Forbidden gap
- RuS1.95: 1.36 eV
- CsBaAsS4: 2.91 eV
- CeSF: 2.08 eV
- RbHfCuS3: 1.7 eV
- Tl4SiS4: 2.2 eV
- K2Zn3S4: 3.7 eV